| Compound | E_g (eV) |
|---|---|
| Be₂₂Mo | 0 |
| silver(I) molybdate (Ag₂MoO₄) | 3.38 |
| AlMo₃ | 0 |
| Fe₂Mo₃O₈ | 1.0 |
| Mo₃Os | 0 |
| Sr₂ZnMoO₆ | 2.7 |
| Mo₆S₈Tb | 0 |
| AgMo₆Se₈ | 0 |
| Tb₂Mo₃Si₄ | 0 |
| ScMo₆S₈ | 0 |